ZnBi2O6
Band gap: 1.8 eV

TbV2BiO8
Band gap: 2.62 eV